Ba₂Cd₂Cu₂S₅ is a semiconductor whose energy gap is 2.21 eV.

Cu₂BaGeSe₄'s energy gap is about 1.88 eV.

Consider Ba₂YGaTe₅, which has an energy gap of around 1.08 eV.

CsBaAsS₄ possesses an energy gap of 2.91 eV.

Ba₂BiInS₅ is a semiconductor whose energy gap is 1.55 eV.

Ba₂ZnTeO₆'s energy gap is around 3.52 eV.

For BaGeOS₂, Eg = 4.43 eV.

For Ba₃SnSb₂Se₈, Eg = 0.97 eV.

Ba₂La₂Zn(WO₆)₂ possesses an energy gap of around 3.75 eV.

The energy gap in BaAu₂S₂ amounts to around 2.49 eV.